Reported measurements

formula & method & direction of the moments \\
\hline
CaMnSi (P4/nmm, by neutron diffraction) & experiment & along c \\
CrSb (P63/mmc, at 25 K, by polarised neutron diffraction, on a single crystal) & experiment & along c \\
FeCr2S4 (Fd-3m, at 4.2 K, by magnetometry, on a single crystal) & experiment & along [001] \\
Cr2Si2Th (I4/mmm, at 1.5 K, by neutron diffraction, on a powder) & experiment & in the basal plane \\